Experimental results

compound	unit cell (experimental)
Mn3SbN (P4/mmm, 295 K)	a = 4.181 Å, c = 4.28 Å
Dy2W3O12 (C2/c)	13.48 Å³ per atom
Pr2Co3Ge5 (Ibam, powder, orthorhombic U2Co3Si5 type)	a = 9.798 Å, b = 11.76 Å, c = 5.951 Å
MgH2 (P42/mnm, powder, 300 K)	a = 4.518 Å, c = 3.023 Å
CeCuTeO (P4/nmm, 153 K)	a = 4.15 Å
K2AgBi (C2221)	c = 6.33 Å
CaCO3 (R-3c, 298 K)	a = 4.987 Å, c = 17.034 Å, 12.23 Å³ per atom
Ba2NaReO6 (Fm-3m)	a = 8.278 Å, 14.18 Å³ per atom
Mn3ZnN (Pm-3m)	a = 3.902 Å, 11.88 Å³ per atom
PrVO4 (I41/amd, powder)	a = 7.363 Å, c = 6.465 Å
EuCo1.7Ni0.3P2 (I4/mmm)	a = 3.796 Å, c = 11.21 Å
ErFe6Sn6 (Cmcm)	a = 8.906 Å, b = 37.25 Å, c = 5.377 Å, 17.15 Å³ per atom